Bandgap
- CeIr2B2: 0 eV
- iridium diselenide: 1.0 eV
- U3Ir: 0 eV
- Ti4Ir2O: 0 eV